{"formula": "BPd2 (Pnnm, polycrystal): Solubility of W in Pd2B at 900 °C: W content, to the nearest 0.1 at.%, of the Pd2B phase in three-phase equilibrium with W1-xB3 and boron (no W was found to dissolve)", "source": "experimental", "value [at.% W]": 0}